ZrAl
Energy gap: 0 eV

zirconium (Zr)
Energy gap: 0 eV